By experiment, one obtains for Mo (Im-3m) a positron lifetime of 110 ps.
By experiment, one obtains for InP (F-43m) a positron lifetime of 242 ps.